Ba₂AsSbSe₅'s bandgap is 1.43 eV.

The accepted value for the bandgap of ZnSe0.5Te0.5 is about 2.3 eV.

Going from Cu2GeS2.4Se0.6 to Cd0.56Mg0.44Se, the bandgap rises from 1.57 eV to 2.7 eV.